Triuranium silicide (U₃Si) is metallic, so its gap is 0 eV.

For URhGa, the gap is zero.

Elemental uranium has a gap of 0 eV. It is a metal.

Take the gap of CsCdTmTe₃ to be 2.01 eV.

Another example is thulium sesquioxide, with a gap of approximately 5.4 eV.

Dithulium trisulfide (Tm₂S₃) possesses a gap of about 2.43 eV.